As measured, Re0.995W0.005B2 (P63/mmc) is found to have a unit cell of a = 2.901 Å, c = 7.48 Å.

As measured, Bi6Te7 (P-3m1, powder) is found to have a unit cell of a = 4.424 Å.

As measured, CsAuCl3 (Fm-3m) is found to have a unit cell of a = 10.46 Å, 28.61 Å³ per atom.

As measured, ReH6C3S3O (P21/c, 293 K) is found to have a unit cell of 12.93 Å³ per atom.

As measured, Na3LuSi2O7 (P63/m) is found to have a unit cell of a = 9.385 Å, c = 13.716 Å, 13.41 Å³ per atom.

As measured, Ga2TeH2SO9 (P21/m, 100 K) is found to have a unit cell of 11.27 Å³ per atom.

As measured, Ba6Mn5O16 (Cmce) is found to have a unit cell of a = 5.707 Å, b = 13.186 Å, c = 19.927 Å, 13.88 Å³ per atom.

As measured, La2Zr2O7 (Fd-3m, powder) is found to have a unit cell of a = 10.795 Å.

PdPb0.94O2 (Imma, 295 K) was studied experimentally, and its unit cell equals a = 5.451 Å.

H3AuC3N2Cl2 (P21/c, 293 K) was studied experimentally, and its unit cell equals 14.92 Å³ per atom.

As measured, HoB2Ru3 (P6/mmm) is found to have a unit cell of a = 5.466 Å, c = 3.017 Å, 13.01 Å³ per atom.

BaMnFeF7 (P21/c) was studied experimentally, and its unit cell equals 13.90 Å³ per atom.